Reported measurements

MnPRu (P-62m, powder): pressure coefficient of the axial ratio, d(c/a)/dP by measurement -> value -1.012 1e-3 1/GPa
CaMg(CO3)2 (R-3, powder, along c, 298 K): Mean linear compressibility of the hexagonal c axis at 298 K, -(1/c0) dc/dP, from a linear fit over a few GPa. Positive means that c shrinks under pressure by measurement -> value 5.5 1e-3 1/GPa
UGaRu (P-62m, 295 K): Linear compressibility of the a axis of URuGa under hydrostatic pressure (not uniaxial stress), -(1/a) da/dp at zero pressure and room temperature; positive means a shrinks as pressure rises by measurement -> value 1.55 1e-3 1/GPa
Mg2SiO4 (Imma): Mean linear compressibility of the a axis (about 5.70 Å), -(1/a)da/dP, under hydrostatic pressure from 0 to 7.3 GPa; positive means the axis shortens by measurement -> value 1.55 1e-3 1/GPa
Ga2O3 (C2/m): Linear compressibility of the a axis (12.23 A, C2/m) of bulk beta-Ga2O3: fractional shortening per GPa of hydrostatic pressure (positive = the axis shrinks) by measurement -> value 1.99 1e-3 1/GPa
Mg2SiO4 (Imma): Mean linear compressibility of the a axis (about 5.70 Å), -(1/a)da/dP, under hydrostatic pressure from 0 to 10.12 GPa; positive means the axis shortens by measurement -> value 1.45 1e-3 1/GPa
CaMg(CO3)2 (R-3, powder, along a, 298 K): Mean linear compressibility of the hexagonal a axis at 298 K, -(1/a0) da/dP, from a linear fit over a few GPa. Positive means that a shrinks under pressure by measurement -> value 2 1e-3 1/GPa
FeSe (Cmme, powder, 50 K): Linear compressibility -(1/c)(dc/dP) along the stacking axis c, at 50 K over 0-0.6 GPa (positive means contraction) by measurement -> value 17.6 1e-3 1/GPa
CdCO3 (R-3c, powder, 295 K): Mean volume compressibility, -d(V/V0)/dP from a linear fit over 0 to 7.3 GPa at room temperature (positive means the cell shrinks under pressure); second of two runs, with V0 from the recovered sample by measurement -> value 8.9 1e-3 1/GPa
ZnCO3 (R-3c, powder): Mean linear compressibility of the hexagonal a axis, -(Δa/a0)/ΔP, under hydrostatic pressure from 0 to about 8 GPa at room temperature; positive means that a shortens (second of two runs) by measurement -> value 1.62 1e-3 1/GPa
Ga2S3 (Cc, powder, 295 K): Zero-pressure linear compressibility of the c axis under hydrostatic pressure, -(1/c) dc/dP (Cc cell with c = 7.01 A, beta = 121.3 degrees; positive means it shortens) by measurement -> value 4.317 1e-3 1/GPa
LiIO3 (P63): Slope of the axial ratio c/a with pressure in a diamond anvil cell (all-round compression, not biaxial strain), at room temperature up to 23 GPa; negative means c/a falls on compression by measurement -> value -6.187 1e-3 1/GPa
ScBO3 (R-3c, powder, along a): Linear compressibility of the a axis at ambient pressure, -(1/a)(da/dP), from a Murnaghan fit to lattice constants over 0-18.1 GPa at room temperature; positive means a shrinks under pressure by measurement -> value 1.13 1e-3 1/GPa
Mg2SiO4 (Pnma): Linear compressibility of forsterite along its longest axis (10.20 A; b in Pbnm, a in Pnma): fractional shortening per GPa of hydrostatic pressure, linear fit over 0-17.2 GPa at room temperature; positive means the axis shrinks by measurement -> value 2.7 1e-3 1/GPa
UGaRu (P-62m, 295 K): Linear compressibility of the c axis, [0001], of URuGa under hydrostatic pressure (not uniaxial stress), -(1/c) dc/dp at zero pressure and room temperature; positive means c shrinks as pressure rises. This is the tabulated value, which matches the reported bulk modulus of 238 GPa; the paper's text gives 1.19e-3 per GPa by measurement -> value 1.11 1e-3 1/GPa